RbPb2Br5
Band gap: 3.51 eV

Pb0.91Ge0.09Se
Band gap: 0.28 eV